It takes around 4.0 eV to lift an electron across the bandgap of Li4WO5. Li2Co(WO4)2 (Eg = 2.96 eV) is a semiconductor.